YClO (P4/nmm) by measurement -> unit cell a = 3.908 Å, c = 6.605 Å
NbCl5 (C2/m) by measurement -> unit cell 26.88 Å³ per atom